It takes 2.5 eV to lift an electron across the forbidden gap of CsTl0.84Cl3.

Consider CsGaSe3, which has a forbidden gap of 2.17 eV.